Measured properties

[experimental] Tl2Pt (I4/mcm): unit cell = a = 6.822 Å, c = 5.565 Å, 21.58 Å³ per atom
[experimental] SmBS3 (Pna21, 298 K): unit cell = a = 7.366 Å, b = 6.027 Å, c = 8.8 Å, 19.53 Å³ per atom
[experimental] C14H22N2NiO4S4 (P-1, 100 K): unit cell = 10.13 Å³ per atom
[experimental] CePtIn (P-62m): unit cell = a = 7.653 Å, c = 4.068 Å
[experimental] V0.921W0.079O2 (P42/mnm, 295 K): unit cell = a = 4.566 Å, c = 2.872 Å
[experimental] Cu4CoGe2S7 (C2, 296 K): unit cell = a = 11.728 Å
[experimental] NaInS2 (R-3m, powder): unit cell = a = 3.803 Å, c = 19.89 Å
[experimental] SmMn6Sn6 (P6/mmm, powder): unit cell = a = 5.549 Å, c = 9.044 Å